Reported measurements

composition & method & thermal conductivity [W/(m K)] \\
\hline
FeCuS2 (I-42d, 300 K) & experiment & 10 \\
InP (F-43m, 300 K) & experiment & 68 \\
UO2 (Fm-3m, polycrystal, 95.8% dense, 300 K) & experiment & 6.8 \\
Ba(BO2)2 (R-3c, along c, 300 K) & experiment & 1.6 \\